Mo0.91W0.09Te2 is a semiconductor with a band gap of 0.98 eV. With a band gap of 0.28 eV, Pb0.975Na0.025Se0.5S0.25Te0.25 is a narrow-gap material. It takes approximately 0.08 eV to lift an electron across the band gap of Ag2SnTe3. SiBiTe3 exhibits a band gap of 0.25 eV. What is the band gap of Cd0.9482Zn0.0518Te? It is approximately 1.54 eV. TeO3 is a wide-gap material. Its band gap is 3.25 eV.